In0.75Tl0.25 is a metal, with no bandgap. Ca5In2Sb6 is a semiconductor. Its bandgap is 0.64 eV. The accepted value for the bandgap of LiInS2 is 3.57 eV. In0.93Ga0.07As is known to have a bandgap of approximately 0.48 eV.